Band gap
- Zn₂BHO₄: 5.33 eV
- ytterbium hexaboride: 0.3 eV
- hafnium diboride (HfB₂): 0 eV
- magnesium diboride: 0 eV
- yttrium diboride (YB₂): 0 eV
- Pd₅B₂: 0 eV
- strontium tetraborate: 10.33 eV
- BiB₂O₄(OH): 4.28 eV
- CeIr₂B₂: 0 eV
- RbBe₂BO₃F₂: 8.18 eV